For cobalt diantimonide, the forbidden gap is 0.17 eV. Sb2Zr3 has a forbidden gap of 0 eV. It is a metal. PbBi0.4Sb1.6Te4 has a forbidden gap of 0.16 eV. Cesium antimonide has a 1.6 eV forbidden gap. Copper antimony diselenide (CuSbSe2) is a semiconductor whose forbidden gap is approximately 1.1 eV. With a forbidden gap of around 0.4 eV, RhAsSb is a narrow-gap material.